Values from experiment

[lab-measured] CsGdS2 (P63/mmc): unit cell = a = 4.111 Å
[lab-measured] RbAg3Se2 (C2/m): unit cell = a = 16.654 Å, b = 4.407 Å, c = 8.854 Å
[lab-measured] LiCO4N4H4 (C2/c, 153 K): unit cell = 9.12 Å³ per atom
[lab-measured] Zr2SC (P63/mmc, powder): unit cell = a = 3.412 Å, c = 12.145 Å
[lab-measured] K3VMo3H4O15 (C2/m, 293 K): unit cell = 13.09 Å³ per atom
[lab-measured] SbPt (P63/mmc): unit cell = a = 4.13 Å, c = 5.472 Å, 20.21 Å³ per atom
[lab-measured] BaH7C3S3N3O3 (P21/c, 173 K): unit cell = 12.47 Å³ per atom
[lab-measured] Sr2MnGe2S6O (P-421m, 293 K): unit cell = a = 9.521 Å, c = 6.2 Å, 23.42 Å³ per atom
[lab-measured] CeNi4Sn2 (I-4c2): unit cell = a = 7.753 Å, c = 7.869 Å, 16.89 Å³ per atom
[lab-measured] Co(MoS2)2 (C2/m): unit cell = a = 13.091 Å, b = 3.277 Å, c = 5.897 Å
[lab-measured] CeAl5Ni2 (Immm): unit cell = a = 3.988 Å, b = 7.006 Å, c = 9.566 Å, 16.70 Å³ per atom
[lab-measured] Rb2Pt3S4 (Fmmm): unit cell = a = 6.39 Å, b = 10.84 Å, c = 13.3 Å
[lab-measured] KCa(FeAs)4 (P4/mmm, polycrystal, 295 K): unit cell = a = 3.866 Å, c = 12.817 Å
[lab-measured] CuF2 (P21/c): unit cell = 11.57 Å³ per atom
[lab-measured] TlPPbS4 (Pnma, 293 K): unit cell = a = 12.098 Å, b = 6.582 Å, c = 8.809 Å, 25.05 Å³ per atom
[lab-measured] NaAl0.985Ga0.015Si (P4/nmm): unit cell = a = 4.122 Å, c = 7.363 Å